TiSiRu2 possesses a bandgap of about 0.24 eV.

Take the bandgap of RuTe2 to be 0.25 eV.

The bandgap of Al2Ru is approximately 0.3 eV.

AlRu is a metal ($E_g$ = 0 eV).

It takes about 0.2 eV to lift an electron across the bandgap of RuSi0.5Ge0.5.

YB2Ru3 has a bandgap of 0 eV. It is a metal.